UFe2Ge2 is a metal (Eg = 0 eV).

The band gap of RhGe4 is 0 eV, as it is metallic.

Ti0.77Ge0.23O2 has a band gap of approximately 3.03 eV.

It takes around 5.5 eV to lift an electron across the band gap of Ca2Ge7O16.

GeHfIr is a metallic conductor, and has no band gap.

Consider Sr18Ge9O5S31, which has a band gap of 3.61 eV.